Band gap
- RbTiPO5: 3.35 eV
- Rb: 0 eV
- RbCl: 8.29 eV
- Rb2SnBr5.5I0.5: 2.29 eV
- Rb2SnCl6: 4.42 eV
- RbGaGeS4: 3.26 eV